Ga0.2In0.8P has a 1.54 eV band gap. Ba2GaSe4 ($E_g$ = 1.63 eV) is a semiconductor. The accepted value for the band gap of (Al0.11Ga0.89)2O3 is 4.88 eV. For GaF3, $E_g$ = 9.8 eV. It takes 4.6 eV to lift an electron across the band gap of Ge0.969Ga0.026Mo0.005O2. Na2Ga2GeS6 has a 3.29 eV band gap. With a band gap of 2.43 eV, CuGaS2 is a semiconductor. GaPt is a metallic conductor, and has no band gap. PuGa3 is a metallic conductor, and has no band gap. Take the band gap of GaAs0.2Sb0.8 to be 0.68 eV.